For SrNb2V2O11, Eg = 2.01 eV.

Triniobium aluminide (Nb3Al) is metallic, so its band gap is 0 eV.

Nb3Te4 is metallic, so its band gap is 0 eV.

With a band gap of 0.38 eV, NbS3 (P21/m) is a narrow-gap material.